| Compound | $E_g$ (eV) |
|---|---|
| Ti0.9532V0.0468O2 | 3.12 |
| V4O7 | 0.15 |
| RhV3 | 0 |
| GdV2BiO8 | 2.6 |